Values from experiment

Sr6Ti5O16 (I4/mmm, film, 300 nm) by measurement -> unit cell c = 43.68 Å
Cs4H3Se3O12F (C2/c) by measurement -> unit cell 18.12 Å³ per atom
LiIO3 (Pna21) by measurement -> unit cell a = 9.404 Å, b = 5.854 Å, c = 5.292 Å, 14.56 Å³ per atom
AgO (I41/a) by measurement -> unit cell a = 6.833 Å, c = 9.122 Å, 13.31 Å³ per atom
NbSe1.4S0.6 (P63/mmc) by measurement -> unit cell a = 3.41 Å, c = 12.423 Å
CH (P-4n2, 35 K) by measurement -> unit cell a = 7.665 Å, c = 9.186 Å, 8.43 Å³ per atom
Na2Cu2TeO6 (C2/m, powder, 295 K) by measurement -> unit cell a = 5.702 Å, b = 8.657 Å, c = 5.939 Å
CoGeTe (Pbca) by measurement -> unit cell a = 6.193 Å, b = 6.233 Å, c = 11.129 Å
Bi3ClO4 (C2/c, 293 K) by measurement -> unit cell 18.66 Å³ per atom
TiO2 (P42/mnm, rutile) by measurement -> unit cell a = 4.594 Å
La0.8Ba0.2FeO3 (Pnma) by measurement -> unit cell a = 5.571 Å, b = 7.861 Å, c = 5.55 Å
Tl3PdBr5 (Pbca, 293 K) by measurement -> unit cell a = 7.823 Å, b = 16.812 Å, c = 17.299 Å, 31.60 Å³ per atom
PrInAg2 (Fm-3m) by measurement -> unit cell a = 7.075 Å, 22.13 Å³ per atom
KBaGd(WO4)3 (C2/c, monoclinic, disordered K/Ba site, C2/c setting, 293 K) by measurement -> unit cell a = 17.544 Å, b = 12.174 Å, c = 5.32 Å
Fe0.9Ni0.1Se (P4/nmm) by measurement -> unit cell a = 3.771 Å, c = 5.503 Å
Dy2Ge2O7 (P41212) by measurement -> unit cell c = 12.429 Å
Te2AuCl (Cmcm) by measurement -> unit cell a = 4.02 Å, b = 11.867 Å, c = 8.773 Å, 26.16 Å³ per atom
Ni2MnGa (Fm-3m, cubic Heusler (L21)) by measurement -> unit cell a = 5.81 Å
MnGaNiRu (F-43m, 295 K) by measurement -> unit cell a = 5.922 Å
Cu2SnS0.9Se2.1 (Cc) by measurement -> unit cell b = 11.79 Å
SnPS3 (Pc) by measurement -> unit cell 22.86 Å³ per atom
La0.7Ca0.3MnO3 (Pnma, powder, orthorhombic perovskite, Pbnm setting) by measurement -> unit cell a = 5.451 Å, b = 5.467 Å, c = 7.7 Å
Zr3Fe (Cmcm, polycrystal) by measurement -> unit cell a = 3.322 Å, b = 10.973 Å, c = 8.822 Å
Nb13CuO33 (C2/m, 294 K) by measurement -> unit cell 14.04 Å³ per atom